It takes approximately 3.17 eV to lift an electron across the gap of Sr2NiWO6.

NpNiSi2 is a metal (E_g = 0 eV).

NiSc2 has no gap: it is a metal.

The valence and conduction bands of Li2NiSn3S8 are separated by 1.35 eV.

The gap of CeNiGe3 is 0 eV, as it is metallic.

The accepted value for the gap of Li0.016Ni0.984O is 3.85 eV.

The gap of CeNi2Sn2 is 0 eV, as it is metallic.

What is the gap of MgNi3C? It has none, as it is a metal.

La3Ni4Si4 has no gap: it is a metal.

NiZr is metallic, so its gap is 0 eV.